Take the band gap of Tl0.9In0.9Sn0.1Se2 to be around 1.66 eV.

The valence and conduction bands of Cu₂BaSnSe₄ are separated by 1.72 eV.

Eg(Cs₂Sn₂IBr₅) = 1.71 eV.

SnTa₃ is a metallic conductor, and has no band gap.